The energy gap of La3LuSe6 is about 1.26 eV.

Consider Na4MgSi2Se6, which has an energy gap of 2.85 eV.